Cesium bromide ($E_g$ = 7.3 eV) is an insulator. What is the forbidden gap of sodium bromate (NaBrO3)? It is 4.85 eV. CuSe3Br exhibits a forbidden gap of approximately 2.0 eV. The conduction band of Ce3Br(SiS4)2 lies 2.82 eV above its valence band. The forbidden gap in Cs3Bi2Br6.75Cl2.25 amounts to 2.67 eV. BiOBr0.125I0.875's forbidden gap is about 1.75 eV.